Mo4P3 is a metal (Eg = 0 eV). The accepted value for the band gap of Ag3PS4 is approximately 2.43 eV. IrP2 is characterized by a band gap of about 1.1 eV. Cd3P2 is a semiconductor whose band gap is 0.55 eV. InP exhibits a band gap of around 1.35 eV. Consider SiP2, which has a band gap of 2.0 eV.